## Ge (Fd-3m, light)
Lab-measured results
hole mass: 0.043 mₑ